| Material | E_g (eV) |
|---|---|
| CuHgSCl | 1.52 |
| GeS0.79Se0.21 | 1.49 |
| GdSF | 2.53 |
| AgGaS2 | 2.7 |
| Cd4GeS6 | 2.52 |
| RuS1.92 | 1.29 |